Table 9. Gap of some solids
Material	Eg (eV)
SmNbO₄	4.95
La₂Ti₂O₇	3.8
SmHfO₂N	2.85
Fe₂O₃	2.2
Bi₂O₂(OH)(NO₃)	3.24
Gd₃WO₆Cl₃	3.65
Gd₃Al₅O₁₂	5.87
ZnO	3.35
DyOCl	5.72
ZnCaOS	3.7